La2C3 (I-43d, at room temperature, by x-ray diffraction under pressure, on a powder) | experimental | pressure derivative of the bulk modulus 5.5
YAsO4 (I41/amd, give or take 0.7, at room temperature, by x-ray diffraction under pressure, on a powder of a natural crystal) | experimental | pressure derivative of the bulk modulus 4.1